{"formula": "Tl2HgGeSe4 (I-42m, tetragonal I-42m)", "source": "measured", "unit cell": "a = 7.998 Å, c = 6.764 Å"}
{"formula": "CaAgF4 (I4/mcm, powder)", "source": "measured", "unit cell": "c = 10.86 Å"}
{"formula": "TiAlCu2 (Fm-3m)", "source": "measured", "unit cell": "a = 6.024 Å"}
{"formula": "ThTe2I2 (C2/m)", "source": "measured", "unit cell": "a = 7.642 Å, b = 14.336 Å, c = 7.727 Å"}
{"formula": "U4Ga20Ni11 (C2/m)", "source": "measured", "unit cell": "15.38 Å³ per atom"}
{"formula": "In0.132Sn0.66Pd3.208 (I4/mmm)", "source": "measured", "unit cell": "a = 4.069 Å, c = 7.518 Å"}
{"formula": "La2Ni7 (P63/mmc, powder, hexagonal 2H, Ce2Ni7-type)", "source": "measured", "unit cell": "a = 5.063 Å, c = 24.714 Å"}
{"formula": "CdC2N3H2Cl (C2/c, 291 K)", "source": "measured", "unit cell": "13.05 Å³ per atom"}
{"formula": "Sr3CdIrO6 (R-3c, powder)", "source": "measured", "unit cell": "a = 9.657 Å"}
{"formula": "TlInTe2.04 (I4/mcm)", "source": "measured", "unit cell": "a = 8.485 Å, c = 7.192 Å"}
{"formula": "CuTe2Br (P21/c, 293 K)", "source": "measured", "unit cell": "a = 8.345 Å, b = 4.928 Å, c = 15.733 Å"}
{"formula": "Na2PdSe2O8 (P-1, 193 K)", "source": "measured", "unit cell": "14.77 Å³ per atom"}
{"formula": "ErTi2Ga4 (I4/mmm)", "source": "measured", "unit cell": "a = 6.706 Å, c = 5.47 Å, 17.57 Å³ per atom"}
{"formula": "Rh3Se8 (R-3)", "source": "measured", "unit cell": "a = 8.544 Å, c = 10.197 Å, 19.54 Å³ per atom"}
{"formula": "Rb2CoCl4 (Pnma)", "source": "measured", "unit cell": "a = 9.272 Å, b = 7.283 Å, c = 12.723 Å, 30.68 Å³ per atom"}
{"formula": "Ba8Al10.39Si35.61 (Pm-3n, powder, type I clathrate)", "source": "measured", "unit cell": "a = 10.56 Å"}
{"formula": "TlAgTe (Pnma)", "source": "measured", "unit cell": "a = 8.754 Å, b = 4.854 Å, c = 7.75 Å, 27.44 Å³ per atom"}
{"formula": "C12H24HgI2O6 (C2/m, 293 K)", "source": "measured", "unit cell": "10.70 Å³ per atom"}
{"formula": "SnO2 (P42/mnm)", "source": "measured", "unit cell": "a = 4.736 Å, c = 3.187 Å, 11.91 Å³ per atom"}
{"formula": "LaNb0.75Sb0.25O4 (C2/c, 293 K)", "source": "measured", "unit cell": "b = 11.619 Å"}
{"formula": "C10H16MgO14 (P2/m, 150 K)", "source": "measured", "unit cell": "9.13 Å³ per atom"}
{"formula": "Pr3Ag4Sn4 (Immm, powder)", "source": "measured", "unit cell": "a = 4.654 Å, b = 7.349 Å, c = 15.451 Å"}
{"formula": "Yb2Ge2O7 (P41212)", "source": "measured", "unit cell": "a = 6.743 Å"}
{"formula": "CsAgB10H10 (Pbcm)", "source": "measured", "unit cell": "a = 9.89 Å, b = 10.84 Å, c = 9.106 Å, 11.09 Å³ per atom"}
{"formula": "ScAlCO (R-3m, 293 K)", "source": "measured", "unit cell": "a = 3.26 Å, c = 30.116 Å"}
{"formula": "Sr2Nd(FeO3)3 (C2/c, 295 K)", "source": "measured", "unit cell": "b = 5.481 Å"}
{"formula": "K2SiP2 (Ibam)", "source": "measured", "unit cell": "c = 6.107 Å"}
{"formula": "C3H9Br2IS (C2/c, 293 K)", "source": "measured", "unit cell": "a = 15.057 Å, b = 9.757 Å, c = 14.982 Å"}
{"formula": "VPt (Pmma, powder)", "source": "measured", "unit cell": "a = 4.413 Å, b = 2.693 Å, c = 4.767 Å"}
{"formula": "SrGaSnH (P3m1)", "source": "measured", "unit cell": "a = 4.483 Å, c = 5.191 Å, 22.59 Å³ per atom"}
{"formula": "BaVZnP2O9 (Pbca)", "source": "measured", "unit cell": "a = 8.814 Å, b = 9.039 Å, c = 18.538 Å, 13.19 Å³ per atom"}
{"formula": "SmTiFe11 (I4/mmm)", "source": "measured", "unit cell": "a = 8.555 Å"}